GeSbBiTe4 is a narrow-gap material. Its band gap is approximately 0.2 eV.

The valence and conduction bands of Eu(CdSb)2 are separated by 0.52 eV.

For Pb5Sb4S11, the band gap is about 1.32 eV.

It takes about 1.65 eV to lift an electron across the band gap of CsHgSbSe3.

CuPb13Sb7S24's band gap is around 1.44 eV.

K6Sb12O18(SbS3)2's band gap is approximately 2.25 eV.

Ba4SiSb2Se11 has a band gap of 1.43 eV.

PtSb has no band gap: it is a metal.

What is the band gap of FeNiSb6? It is about 0.16 eV.

Mg(SbO3)2 is characterized by a band gap of approximately 4.05 eV.